Table 4. Bandgap of some solids
Material	Eg (eV)
nickel hexathiohypodiphosphate (NiPS3)	1.6
BaSn(PO4)2	3.65
CrAg(PS3)2	1.32
Si4P4Ru	1.9
trizinc diphosphide (Zn3P2)	1.5
trithorium tetraphosphide (Th3P4)	0.43
lithium cobalt(II) phosphate	4.6
nickel phosphorus triselenide	1.2
As0.7P0.3	0.28
YbFe4P12	0